| Crystal | $E_g$ (eV) |
|---|---|
| ZnGa₆Pb₅S₁₅ | 2.32 |
| CuPb₁₃Sb₇S₂₄ | 1.44 |
| Li₄P₂S₆ | 3.74 |
| LaS0.813Se0.187F | 2.53 |